Laboratory data

compound & method & value [THz] \\
\hline
Bi2Te2S (R-3m, 295 K): Approximate position of the higher of two infrared phonon peaks in the room-temperature reflectance of Bi1.08Sn0.02Sb0.9Te2S (Bi2Te2S with 45% of the Bi replaced by Sb and 1% by Sn); the frequency itself, not a shift & experiment & 5 \\
FeBr2 (P-3m1): Exchange constant 2J2 between second-neighbour Fe spins within a triangular layer, as a frequency (energy/h), from measured spin waves described by an effective S = 1 Hamiltonian; negative favours antiparallel spins (uncertainty 0.006 THz) & experiment & -0.051 \\